The band gap of manganese bismuth is 0 eV, as it is metallic.

The valence and conduction bands of caesium bismuth bromide (Cs3Bi2Br9) are separated by about 2.54 eV.

Bi5O7I's band gap is 2.59 eV.

For silver bismuth telluride, Eg = 0.3 eV.

CsBiGeS4 is a semiconductor. Its band gap is 2.28 eV.

Cs3Bi0.4Sb1.6Br9 has a band gap of 2.47 eV.

With a band gap of around 2.05 eV, Bi2CrO6 is a semiconductor.

Take the band gap of Cs2KBiCl6 to be about 3.35 eV.

For Cs3Sb0.26Bi1.74Cl9, the band gap is 2.95 eV.

Bi3Te has no band gap: it is a metal.